What is the energy gap of Ba2BiInS5? It is 1.55 eV.

Take the energy gap of Ga1.4In0.6O3 to be around 3.98 eV.

InSb2Se4Br possesses an energy gap of 1.35 eV.

The energy gap of Ce3PdIn11 is 0 eV, as it is metallic.

HgIn2Te4 has a 0.86 eV energy gap.

InN and Ba3In2O5Cu2S0.5Se1.5 have energy gaps of 0.7 and 1.44 eV, respectively.

InPt3 has no energy gap: it is a metal.

The accepted value for the energy gap of Sr2InO3CuS is 2.29 eV.

Eu3InP3's energy gap is about 0.5 eV.